lithium iodate
Forbidden gap: 4.37 eV

GdV₂BiO₈
Forbidden gap: 2.6 eV

YVO₃
Forbidden gap: 1.7 eV

Lu0.5Sc0.5FeO3
Forbidden gap: 1.75 eV

Sr2Ni0.2Zn0.8TeO6
Forbidden gap: 4.05 eV

Lu0.5Yb0.5VO4
Forbidden gap: 3.66 eV

Dy₄O₄Se₃
Forbidden gap: 1.32 eV

Ba₃In₂Ag₂Se₂O₅
Forbidden gap: 1.44 eV

La₂MnNiO₆
Forbidden gap: 1.4 eV

Nb₂Sn₂O₇
Forbidden gap: 2.3 eV